Laboratory data

| composition | unit cell, experimental |
|---|---|
| BiH12C5Se2Cl3 (P21/c, 150 K) | 13.6 Å³ per atom |
| C6H7O2N3 (P21/c, 298 K) | 9.2 Å³ per atom |
| SrLi2In2Ge2 (R-3m, 200 K) | a = 4.47 Å, c = 26.04 Å |
| HgH10C4S2 (C2/c, 294 K) | 11.5 Å³ per atom |